Eg(Bi2Se3) = 0.27 eV.

The accepted value for the bandgap of CuSeO3 is approximately 3.9 eV.

For RhSeCl, the bandgap is 1.4 eV.

LiGaGe2Se6 is a semiconductor with a bandgap of around 2.64 eV.